$E_g$(magnesium fluoride) = 12.2 eV. The accepted value for the energy gap of Sn3PO4F3 is 4.31 eV. It takes around 4.15 eV to lift an electron across the energy gap of CsPbCO3F. Potassium fluoride ($E_g$ = 10.8 eV) is an insulator.